## LaVO4 (P21/c, powder): Upper bound on the Nb solubility on the V site of monazite LaVO4 sintered at 1250 degC: the lowest nominal Nb fraction tried, x = 0.05 in LaV1-xNbxO4, already separates a tetragonal scheelite second phase (6% of the sample), while x = 0 is single-phase monazite
Experimental results
value: 0.05 Nb fraction of V sites (nominal x)